Zn0.24Ga0.76N0.76O0.24 has a 2.78 eV forbidden gap.

The conduction band of C3H7NO2S lies 4.68 eV above its valence band.